Nb6C5 is a metallic conductor, and has no forbidden gap. La2C3 has a forbidden gap of 0 eV. It is a metal. V6C5 is a metal ($E_g$ = 0 eV). The conduction band of FeC2(SN)2 lies around 3.2 eV above its valence band. LuNi2B2C is a metallic conductor, and has no forbidden gap. How wide is the forbidden gap in C18H42Bi2I9N3? It's 2.02 eV. Mo3C2 is a metal, with no forbidden gap. For ScC, the forbidden gap is zero. The forbidden gap in C24H56BiI9N4 amounts to 1.58 eV. $E_g$(CsPbCO3F) = 4.15 eV.